Q: What unit cell has been measured for Hf11Ga10 (I4/mmm)?
A: a = 10.282 Å, c = 14.73 Å, 18.54 Å³ per atom.